Band gap
- BaMn2As2: 0.86 eV
- As4U3: 0 eV
- VAs: 0 eV
- K7TaAs4: 1.8 eV
- LiAsSe2: 1.06 eV
- CaCsFe4As4: 0 eV